| Crystal | $E_g$ (eV) |
|---|---|
| TmNiSb | 0.26 |
| ScNi₂B₂C | 0 |
| Ni₂Mo₃O₈ | 1.7 |
| ThNi₂Al₃ | 0 |
| YNi₄B | 0 |
| Ni₃P | 0 |
| NiCr₂O₄ | 1.8 |
| BiNiO₃ | 1.1 |
| Ni₃Mn | 0 |
| Ni₃Th₇ | 0 |